[experimental] TbSi2Rh2 (I4/mmm, up to 300 K, from the magnetic susceptibility): effective paramagnetic moment = 10 μB